Measured properties

Re2P (Pnma, powder) was studied experimentally, and its bulk modulus equals 304 GPa.

Mg3Bi2 (P-3m1) was studied experimentally, and its bulk modulus equals 38 GPa.

As measured, CaWO4 (I41/a, powder, scheelite) is found to have a bulk modulus of 77 GPa.

As measured, CuMnO2 (C2/m, powder, monoclinic distorted delafossite) is found to have a bulk modulus of 116 GPa.

As measured, Si(NiO2)2 (Fd-3m, powder) is found to have a bulk modulus of 223 GPa.

CrVO4 (Cmcm, powder, orthorhombic CrVO4-type (phase III), 300 K) was studied experimentally, and its bulk modulus equals 63 GPa.

As measured, TiBe12 (I4/mmm) is found to have a bulk modulus of 117 GPa.

CsPbBr3 (Pnma, orange 3D perovskite) was studied experimentally, and its bulk modulus equals 15 GPa.

SrBrF (P4/nmm) was studied experimentally, and its bulk modulus equals 52 GPa.

As measured, Mg (P63/mmc, hcp) is found to have a bulk modulus of 36 GPa.

ThTe (Pm-3m) was studied experimentally, and its bulk modulus equals 102 GPa.

As measured, SbPO4 (P21/m, powder, monoclinic layered, 300 K) is found to have a bulk modulus of 36 GPa.

As measured, Ca2Mn3O8 (C2/m, powder, monoclinic layered, 120 K) is found to have a bulk modulus of 130 GPa.

As measured, In2O3 (Ia-3, powder) is found to have a bulk modulus of 194 GPa.

As measured, CsH (Fm-3m) is found to have a bulk modulus of 7.6 GPa.

TiZr (P63/mmc, 298 K) was studied experimentally, and its bulk modulus equals 93 GPa.

YTe (Fm-3m, powder) was studied experimentally, and its bulk modulus equals 67 GPa.

As measured, Dy2SrAl2O7 (I4/mmm, polycrystal) is found to have a bulk modulus of 188 GPa.

As measured, K2Ca(CO3)2 (R-3m, 298 K) is found to have a bulk modulus of 49 GPa.

As measured, DyVO4 (I41/amd, powder) is found to have a bulk modulus of 118 GPa.

Yb2Sn2O7 (Fd-3m, polycrystal) was studied experimentally, and its bulk modulus equals 192 GPa.

UO2 (Fm-3m, fluorite) was studied experimentally, and its bulk modulus equals 207 GPa.

As measured, EuS (Fm-3m, NaCl-type (B1)) is found to have a bulk modulus of 62 GPa.

La(FeSb3)4 (Im-3, polycrystal) was studied experimentally, and its bulk modulus equals 89 GPa.